BaGe7P12 (E_g = 1.6 eV) is a semiconductor.

The bandgap in K4GeSe4 amounts to 2.46 eV.

RbTaGeS5 is known to have a bandgap of approximately 1.92 eV.

Hafnium digermanide is a metallic conductor, and has no bandgap.